For SrCr2As2, the energy gap is zero. Sr2MoO4 is a metal ($E_g$ = 0 eV). The energy gap of Sr3Fe2Cl2O5 is about 2.2 eV. With an energy gap of 4.7 eV, Sr2YTaO6 is a wide-gap material. SrPt2Sb2 has an energy gap of 0 eV. It is a metal. $E_g$(Sr2Ni0.4Zn0.6TeO6) = 3.86 eV. The valence and conduction bands of Ba0.75Sr1.25ZnWO6 are separated by 3.58 eV. CsSnI2Br's energy gap is approximately 1.4 eV. Another example is NaSn0.5Mn0.5S2, with an energy gap of 0.7 eV. Another example is Pb0.8Sn0.2Te, with an energy gap of 0.2 eV.